Measured properties

By experiment, one obtains for Mg2Sn (Fm-3m) a hole mass of 1.3 m_e.

By experiment, one obtains for CuAlO2 (R-3m, delafossite 3R, in the basal plane, 300 K) a hole mass of 0.9 m_e.

Measurements on SnSe (Pnma, orthorhombic Pnma (low-temperature phase), along c, 20 K) yield a hole mass of 0.13 m_e.

By experiment, one obtains for ZrS3 (P21/m, along b) a hole mass of 0.87 m_e.

By experiment, one obtains for WS2 (P63/mmc, monolayer, single-layer 2H, 85 K) a hole mass of 0.45 m_e.

Measurements on SnSe (Pnma, orthorhombic Pnma (low-temperature phase), along a, 20 K) yield a hole mass of 0.42 m_e.

Measurements on ZnTe (F-43m, heavy holes) yield a hole mass of 0.6 m_e.

Measurements on Bi2Se3 (R-3m, in the basal plane) yield a hole mass of 0.24 m_e.

By experiment, one obtains for Cu2O (Pn-3m, cuprite) a hole mass of 0.58 m_e.

By experiment, one obtains for Cu2O (Pn-3m, cuprite) a hole mass of 0.575 m_e.

Measurements on Ba1.7Eu0.3ZnSb2 (Ibam, 300 K) yield a hole mass of 1.07 m_e.

Measurements on Cu3SbSe4 (I-42m) yield a hole mass of 0.73 m_e.